Table 8. Forbidden gap of some solids
Material	Eg (eV)
Ga0.877In0.123As0.112Sb0.888	0.58
Ga0.2In1.8Se3	1.98
cesium sodium indium chloride (Cs2NaInCl6)	4.9
Cs2InP2S7	3.24
Ce2IrIn8	0
Pd2ZrIn	0
Ga1.2In0.8O3	3.82
silver indium ditelluride (AgInTe2)	0.96
AgGa0.5In0.5Se2	1.4
Zn3In2S6	2.81